The energy gap of Li2NiSn3S8 (1.35 eV) is narrower than that of Li2MgSnSe4 (2.62 eV).

With an energy gap of about 1.06 eV, LiAsSe2 is a semiconductor.

It takes approximately 2.38 eV to lift an electron across the energy gap of Li2SnS3.